With a forbidden gap of around 3.21 eV, Lu0.5Pr0.5VO4 is a wide-gap material. EuC₄O₄ exhibits a forbidden gap of 2.64 eV.